Some typical values of the forbidden gap are 2.46 eV for K₄GeSe₄, 2.64 eV for BaGa₄Se₇, 0.33 eV for Bi2Te2.1Se0.9 and 0.75 eV for Se0.5Te0.5.